indium hydroxide (In(OH)3)
Bandgap: 5.15 eV

Ca5As2(NH)2
Bandgap: 2.01 eV